Experimental results

| compound | transverse speed of sound [km/s], measured |
|---|---|
| Al2O3 (R-3c, at room temperature, by ultrasonic interferometry, on a polycrystal) | 6.37 |
| GeTe (R3m, polycrystal, 300 K) | 1.74 |
| Al2O3 (R-3c) | 6.35 |
| Pr (P63/mmc) | 1.51 |
| UN (Fm-3m, polycrystal) | 2.75 |
| Bi2S3 (Pnma) | 1.6 |
| ZnSnSb2 (I-42d, polycrystal, 295 K) | 2.302 |
| KF (Fm-3m, 298 K) | 2.587 |
| Fe (Im-3m, 298 K) | 3.325 |
| Mg2Si0.49Sn0.5Bi0.01 (Fm-3m, 295 K) | 3.655 |
| CoZr2 (I4/mcm, tetragonal CuAl2-type, 300 K) | 1.736 |
| Al (Fm-3m, fcc) | 3.116 |
| TmAgTe2 (P-421m, polycrystal) | 1.625 |
| AgBiSe2 (Fm-3m) | 1.459 |
| Ag2Se0.95S0.05 (P212121) | 1.23 |
| Y (P63/mmc) | 2.52 |
| Al2SiO5 (Pnnm) | 5.65 |
| AgSbTe2 (Fm-3m, 97% dense) | 1.629 |
| CuInSe2 (I-42d, polycrystal, 295 K) | 1.982 |
| NaBr (Fm-3m, 298 K) | 1.885 |
| Ta (Im-3m, polycrystal) | 2.09 |